What is the energy gap of Ti70Nb30? It has none, as it is a metal.

NbBr5's energy gap is approximately 2.0 eV.

YNbO4 has a 4.4 eV energy gap.

E_g(SbNbO4) = 3.1 eV.

It takes about 2.01 eV to lift an electron across the energy gap of SrNb2V2O11.

NbPRh is a metal (E_g = 0 eV).